What is the band gap of Rb2SnBr3Cl3? It is approximately 3.14 eV.

PbCl2's band gap is approximately 4.88 eV.

Ba3FeS4Cl is a semiconductor with a band gap of about 1.65 eV.

Going from CdSnSCl2 to CsCdCl3, the band gap rises from 2.87 eV to 4.75 eV.

RhSeCl is known to have a band gap of 1.4 eV.

The accepted value for the band gap of Cs2SnCl2.97Br3.03 is about 3.59 eV.

The band gap of Cu(OH)Cl is 2.4 eV.

ThNCl has a band gap of around 3.79 eV.

For Rb2CuCl2Br2, the band gap is 1.88 eV.